Some typical values of the band-gap energy are 0 eV for PbTl2 and 0.32 eV for PbTe0.55Se0.35S0.1.